Consider CaSnN₂, which has a gap of 2.3 eV.

The conduction band of K₂Ag₂SnS₄ lies about 2.66 eV above its valence band.